Cd0.95Mn0.05Te and LaCuOTe have band gaps of 1.66 and 2.31 eV, respectively.

GaSe0.32Te0.68 (E_g = 1.77 eV) is a semiconductor.

GaTe0.6Se0.4 has a band gap of approximately 1.78 eV.